Consider AgBiSeO, which has a gap of around 0.95 eV.

Gd2SeO2 possesses a gap of around 3.6 eV.